Measured properties

- BaFe2Se3 (Pnma, at room temperature, by Mössbauer spectroscopy, on a powder, for Fe): quadrupole splitting (lab-measured) 0.96 mm/s
- AuCl (I41/amd, by Mössbauer spectroscopy, for Au): quadrupole splitting (lab-measured) 4.6 mm/s